Table 7. Bandgap of some solids
Material	$E_g$ (eV)
SrP2	1.3
NaGe3P3	2.06
GaInP2	1.9
Ag7PbP3S12	2.09